The accepted value for the band gap of Mo4Ru2Se8 is approximately 1.3 eV. The band gap in Cu2GeS1.8Se1.2 amounts to 1.43 eV. The band gap in Cd0.45Mg0.55Se amounts to about 2.82 eV. Consider CuIn2Se3.5, which has a band gap of around 1.22 eV.